Reported measurements

NdBiS2O (P4/nmm, powder) | lab-measured | unit cell a = 3.98 Å, c = 13.56 Å
Fe2.666Mn0.299O4 (Fd-3m) | lab-measured | unit cell a = 8.437 Å
C10H10ClNO (P21, 150 K) | lab-measured | unit cell 10.04 Å³ per atom
Ba2YCu3O7 (Pmmm) | lab-measured | unit cell a = 3.812 Å, b = 3.881 Å, c = 11.63 Å, 13.24 Å³ per atom